The conduction band of Pb7Bi4Se13 lies about 0.29 eV above its valence band. Pb2VO2(SeO3)2Cl's band gap is 2.41 eV. The conduction band of Pb0.67La0.22TiO3 lies 3.26 eV above its valence band. CsPbBr1.5Cl1.5's band gap is approximately 2.72 eV.